Gap
- PdPAs: 0.45 eV
- Tl₂Sn(AsS₃)₂: 1.68 eV
- As: 0.3 eV
- K₇TaAs₄: 1.8 eV
- ZnSnAs₂: 0.7 eV
- CuPbAsS₃: 1.33 eV
- LiAsSe₂: 1.06 eV
- BaCr₂As₂: 0 eV
- BAs: 1.82 eV
- AgAsS₂: 2.08 eV